Cu3TaS4
Band gap: 2.75 eV

Sr2CuO3
Band gap: 1.5 eV

Cu
Band gap: 0 eV

Cu2MgSnS4
Band gap: 1.6 eV

Ca2CuO3
Band gap: 1.7 eV

CuGa0.3Al0.7O2
Band gap: 2.1 eV